Experiments find that NdCo10Mo2 (I4/mmm, 4.2 K) has a saturation moment per atom of 0.8154 μB. Experiment gives Ni0.59Cu0.41 (Fm-3m, film, 21 nm, 2 K) a saturation moment per atom of 0.14 μB. Experiment gives Co1.21V1.79O4 (Fd-3m) a saturation moment per atom of 0.22 μB. Experiment gives Fe3RhN (Pm-3m, powder) a saturation moment per atom of 1.66 μB.